Reported measurements

- Ni (Fm-3m): Size of the relative volume difference between ferromagnetic and paramagnetic nickel (spontaneous volume magnetostriction), in units of 1e-4, ±0.15. The sign is unsettled: it is quoted as positive for (V_FM - V_PM)/V_PM, but negative values are also reported: value (measured) 3.24 1e-4 (relative volume)